For PdTe, the band gap is zero. What is the band gap of UPdSn? It has none, as it is a metal.